Potassium nickel trifluoride is characterized by a forbidden gap of 6.2 eV.

What is the forbidden gap of CaNi₂? It has none, as it is a metal.

Li0.031Ni0.969O has a 3.84 eV forbidden gap.

Nb₄NiSi is a metal (Eg = 0 eV).